Table 6. Band gap of some solids
Material	$E_g$ (eV)
USi₃	0
InRh₂U₂	0
UCo₂Zn₂₀	0
UIn₃	0
USn₃	0
UPdSb	0